The gap in Na3Sb amounts to around 1.1 eV. NaSb's gap is 0.82 eV. The accepted value for the gap of CrSb2 is around 0.16 eV. PbSbO2Br and Sr2InSbO6 have gaps of 2.67 and 4.2 eV, respectively. How wide is the gap in Cs(SbS2)2? It's about 2.05 eV.